Going from Yb(MnSb)2 to EuZn2Sb2, the band gap rises from 0.4 eV to 0.45 eV.

For ErPdSb, $E_g$ = 0.28 eV.

The band gap is 1.35 eV in InSb2Se4Br, against 0.62 eV in Si2Sb2Te5.

K6Sb12O18(SbS3)2 has a band gap of 2.25 eV.